Zirconium(III) nitride has no energy gap: it is a metal.

Yttrium mononitride exhibits an energy gap of 1.5 eV.

It takes around 6.18 eV to lift an electron across the energy gap of CH₄N₂O.

LaN₅Si₃ has a 4.5 eV energy gap.

The conduction band of Li0.2Zn0.8Ge1.2Ga0.8N3 lies about 3.16 eV above its valence band.

The energy gap in Bi₂O₂(OH)(NO₃) amounts to about 3.24 eV.